Some typical values of the forbidden gap are 1.55 eV for Cd0.9432Zn0.0568Te, 2.31 eV for LaCuOTe, 0.09 eV for Sb2Se1.5Te1.5, 2.16 eV for Zn0.1Cd0.9Te0.1S0.9, 0.25 eV for Tl2SnTe5, 0.25 eV for Bi2TeSe2, 0.2 eV for Cd0.277Hg0.723Te, 2.05 eV for KAl0.33Te1.67O6, 0.4 eV for BiCuTeO and 3.5 eV for MgTe.